| Compound | Band gap (eV) |
|---|---|
| La₄As₃ | 0 |
| LaSn₃ | 0 |
| CuLa₃GeSe₇ | 2.0 |
| La₂SnSe₅ | 1.65 |
| LaNi₂Ge₂ | 0 |
| LaRhSb | 0 |